The band gap is 1.56 eV for Cs2Sn2Br3I3, 2.11 eV for Cs3(Sb0.43Bi0.57)2Br9, 4.1 eV for CsCdBr3, 1.2 eV for CuTe2Br, 4.12 eV for KPb2Br5, 0.2 eV for BiI0.3Br0.7, 2.41 eV for Cd2Hg2Br2S2, 2.62 eV for Rb3Bi2Br9, 2.74 eV for RbGeBr3 and 2.47 eV for Cs3Bi1.2Sb0.8Br9.